Band-gap energy
- KThCuS3: 2.95 eV
- CuAlS2: 3.5 eV
- Ir6In32S21: 1.48 eV
- BiS2: 1.1 eV
- InTlSnS4: 1.8 eV
- CsSbS6: 2.25 eV